Ni3Sn2S2
Band gap: 0 eV

NiS
Band gap: 0.15 eV

CaNi3
Band gap: 0 eV

Ni12P5
Band gap: 0 eV